Laboratory data

## Sr2Mn3(AsO)2 (I4/mmm, powder): Low-temperature antiferromagnetically ordered moment per Mn in the MnO2 layers with all As replaced by Sb (Sr2Mn3Sb2O2); in Sr2Mn3As2O2 these Mn appear not to order at long range down to 4 K
Measured results
value: 4.2 muB

## Co (Fm-3m, powder): Moment per Co atom in a powder of L1_0-ordered CoPt, the stack of one Co plane and one Pt plane alternating along [001] (n = 1)
Measured results
value: 1.7 muB